According to lab measurements, Sc0.65Nb0.35Fe2 (P63/mmc, 4 K) has a saturation moment per atom of 0.57 μB.
According to lab measurements, UMn2Ge2 (I4/mmm) has a saturation moment per atom of 1.2 μB.
In the laboratory, Fe0.9Mn0.1Al0.5B (Cmmm, 2 K) shows a saturation moment per atom of 0.47 μB.
In the laboratory, Fe0.75Mn0.25Al0.5B (Cmmm, 2 K) shows a saturation moment per atom of 0.36 μB.